Some typical values of the band gap are 0.62 eV for Ga0.917In0.083As0.079Sb0.921, 1.89 eV for K₂SnAs₂S₆, 1.0 eV for iridium diarsenide and 0 eV for As₃W₂.